LuCo3B2 is a metal (Eg = 0 eV).

For YGa5Co, the bandgap is zero.

The conduction band of Hf3Co(CuS4)2 lies approximately 0.22 eV above its valence band.

The bandgap of UCoAl is 0 eV, as it is metallic.